Li4WO5
Gap: 4.0 eV

LiBO2
Gap: 7.56 eV

LiNb3O8
Gap: 3.71 eV

Li2HgSnSe4
Gap: 1.93 eV